Measured properties

## CeMgSn2 (I-42m)
Experimental results
unit cell: a = 8.286 Å, c = 12.313 Å

## Zn3As2 (P42/nmc)
Experimental results
unit cell: a = 8.316 Å, c = 11.76 Å, 20.33 Å³ per atom

## Lu2FeB6 (Pbam)
Experimental results
unit cell: a = 8.969 Å, b = 11.34 Å, c = 3.49 Å, 9.86 Å³ per atom

## NiV2O6 (P-1, powder)
Experimental results
unit cell: a = 4.789 Å, b = 7.162 Å, c = 8.816 Å

## VRe2O9 (Cmc21, 293 K)
Experimental results
unit cell: a = 5.711 Å, b = 14.699 Å, c = 8.823 Å, 15.43 Å³ per atom

## Cr4Ga17Pt (R3m)
Experimental results
unit cell: a = 8.026 Å, c = 19.654 Å

## Ga2Au (Fm-3m)
Experimental results
unit cell: a = 6.063 Å, 18.57 Å³ per atom

## MoS2 (P63/mmc, 2H)
Experimental results
unit cell: a = 3.15 Å, c = 12.3 Å

## FeC4N8H4 (Cmcm, 293 K)
Experimental results
unit cell: a = 15.197 Å, b = 7.201 Å, c = 6.672 Å, 10.74 Å³ per atom

## LaRu2As2 (I4/mmm, powder, 295 K)
Experimental results
unit cell: a = 4.182 Å, c = 10.59 Å

## Ba5Si3 (P4/ncc)
Experimental results
unit cell: a = 8.436 Å, c = 16.535 Å, 36.77 Å³ per atom

## OsSi (P213)
Experimental results
unit cell: a = 4.729 Å

## Hf0.5Ta0.5C0.96 (Fm-3m)
Experimental results
unit cell: a = 4.552 Å

## Zn0.97Li0.03O (P63mc, doped, wurtzite)
Experimental results
unit cell: a = 3.254 Å, c = 5.215 Å

## FeTe2ClO5 (P21/c, 291 K)
Experimental results
unit cell: 16.14 Å³ per atom

## Mn2.4Co0.6TeO6 (R-3, 295 K)
Experimental results
unit cell: a = 8.816 Å, c = 10.635 Å